Some typical values of the band gap are 2.75 eV for copper tantalum sulfide (Cu3TaS4), 3.5 eV for Mn4Ta2O9, 1.8 eV for K7TaAs4, 0.53 eV for TaFeSb, 3.35 eV for cadmium pyrotantalate (Cd2Ta2O7), 0 eV for tantalum (Ta), 1.99 eV for CsTaGeS5, 4.1 eV for LiNb0.75Ta0.25O3, 2.4 eV for copper(II) tantalate and 0 eV for CoTa3S6.